Measured properties

Ti (P63/mmc, 300 K): Elastic constant C12 of Ti after the change from hcp to the omega phase (P6/mmm), near 300 K; the omega phase's own value, not a difference (hcp Ti: 92.0 GPa) | lab-measured | value 90.2 GPa
CaMn7O12 (R-3, rhombohedral to cubic quadruple perovskite, 300 K): R-3 to Im-3, completion of charge delocalization | lab-measured | value 28 GPa
AlSb (F-43m): Equilibrium pressure of the first-order transition of AlSb from zinc blende to its high-pressure phase (indexed as beta-Sn by the source), from loading and unloading runs (±2 GPa) | lab-measured | value 5.3 GPa
FeS (P-62c, hexagonal troilite to orthorhombic MnP type, 300 K): troilite P-62c to MnP-type Pnma | lab-measured | value 3 GPa
AgGaO2 (R-3m, powder, delafossite to monoclinic C2/c): delafossite to C2/c (HP1) | lab-measured | value 10.5 GPa
SmNiO3 (P21/c, powder, perovskite, mixed orthorhombic/rhombohedral to mostly rhombohedral R-3c, 20 K): gradual onset of primarily rhombohedral R-3c region at 20 K, break in Ni-O contraction | lab-measured | value 31 GPa
NiSi (Pnma, powder, 1100 K): pressure at which the Pnma (MnP type) and Pmmn phases coexist at 1100 K, their triple point with the FeSi-type phase | lab-measured | value 12.8 GPa
CdTe (P63mc): Equation-of-state bulk modulus B0 of CdTe in the rocksalt structure, a phase found only above about 3.8 GPa (the modulus itself, not a difference from wurtzite); it is stiffer than zinc-blende CdTe, listed at 42 GPa in the same table | lab-measured | value 69 GPa